Band gap
- PtSbS: 0 eV
- Tb4GaSbS9: 2.44 eV
- SrHgSnS4: 2.72 eV
- Ba3Sc1.5In0.5O5Cu2S2: 2.8 eV